Table 5. Bandgap of some solids
Material	$E_g$ (eV)
stannic iodate	3.96
Cs₂SnI₃Br₃	1.43
PbSbO₂I	2.48
iodine	1.3